Mn3Sn (P63/mmc, film, 20 nm, (0001) face, 300 K): Net uncompensated in-plane magnetisation (weak ferromagnetism of the triangular antiferromagnet) of a 20 nm (0001) film at room temperature; similar to the 34 kA/m of a 40 nm film of the same series. About ten times the bulk crystal's, which the authors put down to disorder and excess Sn by measurement -> value 37 kA/m
Co (P63/mmc, film, 2 nm): Saturation magnetisation of a 2 nm Co film with 10% Au, down from 1690 kA/m for the same film without Au by measurement -> value 1335 kA/m